Table 8. Band gap of some solids
Material	$E_g$ (eV)
SnS1.7Se0.3	1.87
PbS0.5Se0.5	0.33